With a band gap of 2.3 eV, dilanthanum triselenide is a semiconductor. Krypton (Kr) is known to have a band gap of 11.61 eV. The conduction band of potassium bromide (KBr) lies 7.4 eV above its valence band. K2HC3N3O3's band gap is approximately 4.94 eV.